[measured] In0.07Ga0.93Sb (F-43m, diffuse reflectance): band gap = 0.6 eV
[measured] Cu1.92Zn0.98Ge0.18Si0.85Se4 (Pmn21, diffuse reflectance, 295 K): band gap = 1.9 eV
[measured] Hf0.995Fe0.005S2 (P-3m1, optical absorption edge, 295 K): band gap = 2.1 eV
[measured] SiAs (C2/m, powder, diffuse reflectance): band gap = 1.4 eV
[measured] CsI (Pm-3m): band gap = 6.2 eV
[measured] Al0.14Ga0.86N (P63mc, wurtzite, optical transmission): band gap = 3.6 eV
[measured] SbSBr (Pnma): band gap = 2.2 eV
[measured] Ba2ScTaO6 (Fm-3m, powder, diffuse reflectance): band gap = 4.7 eV
[measured] PdS2 (Pbca): band gap = 0.7 eV
[measured] Mg2Si (Fm-3m, optical indirect gap): band gap = 0.8 eV
[measured] NaNbO3 (Pmc21, powder, orthorhombic perovskite, UV-vis diffuse reflectance): band gap = 3.5 eV
[measured] CsPbBr1.5Cl1.5 (Pnma, optical absorption, 295 K): band gap = 2.8 eV
[measured] LaMnPO (P4/nmm, infrared transmission, 295 K): band gap = 1.0 eV
[measured] ZnPS3 (C2/m, optical absorption): band gap = 3.3 eV
[measured] Ge0.10Sn0.90S (Pnma, nanostructure, diffuse reflectance): band gap = 1.2 eV
[measured] MoSe2 (P63/mmc, monolayer, 2H monolayer): band gap = 2.2 eV